For Cu2WO4, the band gap is 1.97 eV. Lithium metaniobate has a band gap of about 4.0 eV. Bi2InNbO7 has a band gap of approximately 2.7 eV. What is the band gap of Pb0.67La0.22TiO3? It is approximately 3.26 eV. Going from dicerium trioxide (Ce2O3) to gallium iodate (Ga(IO3)3), the band gap rises from 2.4 eV to 3.94 eV.